{"formula": "GeO2 (P42/mnm): Equilibrium solubility limit of GeO2 in rutile SnO2 (the Sn-rich end of Ge(1-x)Sn(x)O2, x about 0.96) at 1250 degC and ambient pressure", "source": "experimental", "value [mol% GeO2]": 4}